Reported measurements

compound	Vickers hardness (experimental) [GPa]
Ni3S4 (Fd-3m)	3.2
Cu0.952Pt0.990Rh0.012Pb0.004As1.068S1.974 (Cmc21)	1.7
Mn0.92Fe0.08TiO3 (R-3, load 0.98 N)	6
VB2 (P6/mmm, load 0.29 N)	28
LuB12 (Fm-3m, load 0.49 N)	35
Tl3AsS3 (R3m, load 0.49 N)	0.39
Ni (Fm-3m)	0.63
Hf0.048Mo0.952 (Im-3m, load 9.81 N, 300 K)	3.1
Pt3Rh4 (Fm-3m, load 0.294 N)	1.6
CaMoO4 (I41/a, (100) face, load 0.098 N)	3.5
Ta0.022Mo0.978 (Im-3m, load 9.81 N, 300 K)	1.8
Cd (P63/mmc, load 0.098 N)	0.18
Rh (Fm-3m)	1.2
Al3Sc (Pm-3m, polycrystal)	1.4
ZrSi2 (Cmcm, polycrystal, 99% dense)	11